Ti(SnO2)2 (P42/mbc, roughly, the onset of the photovoltage, at an unstated temperature, by surface photovoltage spectroscopy, on a powder) by measurement -> optical gap 1.5 eV
In2Se3 (R3m, few layer, 3 layers, alpha, layered, hyperspectral optical transmission) by measurement -> optical gap 2.8 eV
CrVO4 (Cmcm, from a Tauc plot for direct transitions, at room temperature, by optical absorption, on a pressed polycrystalline pellet) by measurement -> optical gap 2.62 eV
Sr2Nb2O7 (Cmc21, at an unstated temperature, by diffuse reflectance, on a powder) by measurement -> optical gap 3.87 eV